composition & method & value [eV] \\
\hline
TiH2 (Fm-3m): Effective activation enthalpy for hydrogen diffusion in TiH2.02, with almost no H vacancies, where processes other than jumps into vacant tetrahedral sites contribute; up from 0.55 eV in vacancy-rich TiH1.65 & experiment & 0.92 \\
Si (Fd-3m): Depth below the conduction band edge of a DLTS level in N-doped silicon, tentatively assigned to the double acceptor (-/2-) level of dilute off-centre substitutional N (positive means inside the gap; the assignment is disputed, and it may belong to another N-related defect) & experiment & 0.34 \\
In (I4/mmm): Formation enthalpy of a single vacancy in indium metal (energy cost to create one vacancy, positive; uncertainty 0.03 eV) & experiment & 0.54 \\
Lu(FeO2)2 (C2/m, film, 300 K): Direct charge-transfer gap (not the fundamental indirect gap) of a (001) LuFe2O4 film under 0.6% compressive in-plane strain (strain -0.6%, tensile positive). The compression shifts this gap up from the unstrained single crystal's, by an amount not stated & experiment & 3.4 \\
CdTe (F-43m, film, 5 K): Band gap at 5 K (high-energy edge of the photoluminescence) of a (001) CdTe/ZnTe superlattice with unequal layers, 29 Å CdTe and 35 Å ZnTe, about 9 Cd planes and 11 Zn planes per period & experiment & 1.78 \\
NiMoO4 (P2/c, polycrystal): Direct band gap (the gap itself, not a shift) of wolframite-type omega-NiMoO4 (P2/c) compressed quasi-hydrostatically to 15 GPa at room temperature, just after it forms from the alpha phase; the same value is reported after release to ambient pressure & experiment & 1.7 \\
P (Cmce, 4.8 K): Height above the valence band maximum (positive = into the gap) of the lowest in-gap acceptor state, about 0.05 eV, at a subsurface defect in black phosphorus that the authors assign to a neutral single P vacancy. Other work assigns the same dumbbell-shaped STM feature to substitutional Sn & experiment & 0.05 \\
CaF2 (Fm-3m): Photon energy of the ultraviolet absorption band of the H centre (a neutral fluorine interstitial bound to a lattice fluoride as a <111> F2- molecular ion); a transition within the defect, not the host gap & experiment & 4.03 \\
InSb (F-43m): Activation energy of Sb self-diffusion in InSb at 400-500 °C, read by the authors as the sum of the Sb vacancy's formation and migration enthalpies (not the formation enthalpy alone) & experiment & 1.91 \\
ZnO (P63mc, nanostructure, 295 K): Effective hydrostatic deformation potential dEg/dlnV of the direct band gap of wurtzite ZnO nanowires (uncertainty 0.15 eV); negative means the gap widens as the volume shrinks & experiment & -3.97 \\
InSe (P-6m2): Depth of the shallower of two hole traps in Pb-doped InSe, above the valence band top (positive is into the gap); the authors think it is probably a defect or complex due to Pb precipitated between the layers, not Pb on the In site & experiment & 0.49 \\
Au (Fm-3m): Formation enthalpy of one Au monovacancy in gold, from equilibrium vacancy concentrations (positive: energy is needed to create the vacancy) & experiment & 0.94 \\
GaN (P63mc, wurtzite, 4.2 K): valence-band deformation potential C5 = D5 & experiment & -2.8 \\
GaSe (P-6m2): Height above the valence band maximum of the shallower hole trap assigned to the gallium vacancy (supposed 0/-1 acceptor level), from the DLTS activation energy in electron-irradiated p-type GaSe & experiment & 0.23 \\
InSe (P63/mmc, 3-layer polytype): Direct band gap of bulk rhombohedral γ-InSe (R3m), against 1.28 eV for hexagonal β-InSe (P63/mmc): nearly identical, 0.01 eV higher in the R3m phase (the two values come from separate earlier studies) & experiment & 1.29 \\
InSe (P-6m2): Height above the valence-band maximum (positive = into the gap) of the deep acceptor level that Zn doping creates in InSe, about the same for 0.05 to 0.5 at.% Zn in the melt; ascribed to defects or complexes of interlayer Zn, not to substitutional Zn & experiment & 0.6 \\
GaN (P63mc, wurtzite, 4.2 K): exciton deformation potential C1 = D1 - acz & experiment & 6.5 \\
C (P63/mmc, surface, graphite): magnitude of the work function decrease on hydrogen adsorption, relative to clean HOPG (a change, not an absolute value) & experiment & 0.6 \\
InP (F-43m): Approximate photon energy of the sub-gap absorption peak that Ti doping adds to n-type InP, assigned to the internal 2E to 2T2 transition of Ti3+ (3d1) & experiment & 0.6 \\
InN (F-43m, film): Bowing parameter b of the optical band gap of zincblende InxGa1-xN, from the fit Eg(x) = 1.407x^2 - 3.662x + 3.2 eV with x the In fraction (uncertainty 0.1 eV); the gap rises as Ga replaces In, and positive b means it lies b·x(1-x) below the straight line between InN and GaN & experiment & 1.4 \\
ZnTe (F-43m, 4.2 K): Height of the V2+/V+ acceptor level of substitutional V on the Zn site above the valence-band edge of ZnTe (positive = above the edge), from the low-temperature optical charge-transfer threshold; nominally 1000-7000 ppm V & experiment & 1.17 \\
TiN (Fm-3m): Binding energy below the Fermi level (approximate) of the N-vacancy defect state in rocksalt TiNx, which fills as the nitrogen content decreases & experiment & 2 \\
BaLiF3 (Pm-3m): Migration barrier of a fluoride-ion (F-) interstitial in BaLiF3: the energy to hop, positive, formation energy not included; one approximate figure quoted for both F- interstitials and F- vacancies & experiment & 0.5 \\